Ru2YZn20 has no band gap: it is a metal. Y2GdSbO7 is characterized by a band gap of 2.44 eV. What is the band gap of YCu2? It has none, as it is a metal. What is the band gap of IrOsY? It has none, as it is a metal. The band gap of Pt2Y3 is 0 eV, as it is metallic. YGG (Y3Ga5O12) is an insulator whose band gap is 6.6 eV.